Cs2Cr3As3
Band gap: 0 eV

Cs3Bi1.6Sb0.4Br9
Band gap: 2.52 eV

Cs2Nb4O11
Band gap: 3.7 eV

Cs3Sb1.7Bi0.3Cl9
Band gap: 2.85 eV